Bandgap
- LaIr₅: 0 eV
- CeIr₅: 0 eV
- IrTi: 0 eV
- TaIrGe: 1.64 eV
- CuIr₂S₄: 0.15 eV
- IrSiY: 0 eV
- IrSn₂: 0 eV
- lithium iridate (Li₂IrO₃): 0.34 eV
- Nb0.6Ir0.4: 0 eV
- iridium diphosphide: 1.1 eV